With an energy gap of around 1.44 eV, CuBiSCl2 is a semiconductor.

RbCuZrSe3 possesses an energy gap of approximately 0.95 eV.

Cu0.75Ni0.25 is a metal, with no energy gap.

Eg(NaCu5S3) = 0.49 eV.

Copper tantalum sulfide is known to have an energy gap of around 2.75 eV.

With an energy gap of approximately 2.57 eV, CuLa3GeS7 is a semiconductor.

With an energy gap of approximately 1.0 eV, Cu3AsS3 is a semiconductor.

CuTlTe2 is a semiconductor with an energy gap of 0.9 eV.

It takes about 2.84 eV to lift an electron across the energy gap of CuAl0.5Ga0.5O2.

Tricopper nitride (Cu3N) is a semiconductor whose energy gap is approximately 1.75 eV.